Experimental results

Task: give the experimental result for In0.171Ga0.829N (F-43m, film, absorption edge in photoluminescence excitation, 7 K).
Answer: band gap 2.72 eV

Q: What band gap has been measured for MgZn(GaO2)4 (Fd-3m, optical absorption)?
A: 4.75 eV.

Task: give the experimental result for Sr2Nb2O7 (Cmc21, film, 60 nm, optical absorption edge, 295 K).
Answer: band gap 3.9 eV

Task: give the experimental result for Xe (Fm-3m, exciton series limit in absorption and reflection).
Answer: band gap 9.3 eV

Task: give the experimental result for YZnAsO (P4/nmm, optical).
Answer: band gap 1.9 eV

Task: give the experimental result for BiSI (Pnma, powder, room-temperature diffuse reflectance).
Answer: band gap 1.5 eV

Task: give the experimental result for AlN (P63mc, film, wurtzite, optical transmission).
Answer: band gap 5.9 eV

Q: What band gap has been measured for PbS (Fm-3m, at 4.2 K, by infrared absorption spectroscopy, on a natural sample)?
A: 0.29 eV.

Q: What band gap has been measured for CsCuPSe3 (P21/c, powder, diffuse reflectance, 295 K)?
A: 2.44 eV.

Task: give the experimental result for Cu2HgSnS4 (I-42m, powder, diffuse reflectance).
Answer: band gap 0.9 eV

Q: What band gap has been measured for Cs2AgBiBr6 (Fm-3m, powder, cubic double perovskite, UV-Vis absorption)?
A: 2.22 eV.

Task: give the experimental result for HfSe2 (P-3m1, 1T octahedral layered).
Answer: band gap 1.13 eV